| Compound | $E_g$ (eV) |
|---|---|
| BaHf0.365Zr0.635S3 | 1.89 |
| Ba2MgMoO6 | 2.7 |
| Ba2GdSbO6 | 4.46 |
| Li2BaGeS4 | 3.66 |